Table 6. Band gap of some solids
Material	E_g (eV)
Be0.6Zn0.4O	5.01
BaZnGeSe4	2.46
Ba2ZnCu2(SeO)2	2.22
ZnAg	0
lithium zinc nitride (LiZnN)	1.98
lithium zinc thiophosphate	3.38